## PbS (Fm-3m, polycrystal): Initial slope dTm/dP of the melting temperature of rock-salt PbS with pressure, at zero pressure (positive: the melting point rises under compression), from a quadratic fit to melting points measured at about 6 to 25 kbar and the literature 1 atm value of 1115 °C
Measured results
value: 14.4 degC/kbar